Scandium monophosphide's bandgap is 1.1 eV. For CaCd₂P₂, the bandgap is 1.58 eV.